Consider Y2SiO5, which has a band gap of 6.69 eV. YPd2Si2 is a metal, with no band gap. YMo6Se8 has no band gap: it is a metal. YRu4P12 has a band gap of 0 eV. It is a metal.